Ge2Sb2Te5 (Eg = 0.5 eV) is a semiconductor.

Sb1.97Cr0.03Te3 possesses a gap of 0.17 eV.